Energy gap
- IrZn₂: 0 eV
- ZnV₂O₆: 2.09 eV